Table 5. Band gap of some solids
Material	$E_g$ (eV)
CdSnP2	1.17
PdPAs	0.45
GeP	0.9
EuCo2P2	0